The band gap is 2.83 eV for BiSnSbO6, 0.64 eV for Ca5In2Sb6, 0 eV for EuAuSb and 0.07 eV for Ce3Sb4Au3.